Ba2Cd2Cu2S5's band gap is approximately 2.21 eV. E_g(CuAlTe2) = 2.06 eV.